Laboratory data

## Ba2LaAg5S6 (C2/m, 115 K)
Measured results
unit cell: a = 13.909 Å, b = 4.229 Å, c = 11.213 Å

## Ge0.995Ti0.005Te (R3m, 295 K)
Measured results
unit cell: a = 4.164 Å, c = 10.663 Å

## RhF3 (P321)
Measured results
unit cell: a = 4.88 Å, c = 6.81 Å, 11.70 Å³ per atom

## HoCuSeO (P4/nmm, powder)
Measured results
unit cell: a = 3.866 Å, c = 8.685 Å

## Co3Sn1.4In0.6S2 (R-3m, 298 K)
Measured results
unit cell: a = 5.339 Å, c = 13.354 Å

## Sr0.9Bi0.1Zn0.05Ti0.95O3 (Pm-3m, cubic perovskite, 300 K)
Measured results
unit cell: a = 3.908 Å

## YbInCu4 (F-43m)
Measured results
unit cell: a = 7.157 Å, 15.28 Å³ per atom

## Pr3Pd6Sb5 (Pmmn)
Measured results
unit cell: a = 4.442 Å, b = 13.442 Å